Reported measurements

TeO2 (P41212, load 0.049 N) by measurement -> Vickers hardness 3.96 GPa
W0.121Mo0.879 (Im-3m, load 9.81 N, 300 K) by measurement -> Vickers hardness 1.82 GPa
Hf2SnC (P63/mmc) by measurement -> Vickers hardness 3.8 GPa
Ti1.08Nb0.9Cr4.02 (Fd-3m, load 4.9 N) by measurement -> Vickers hardness 8.96 GPa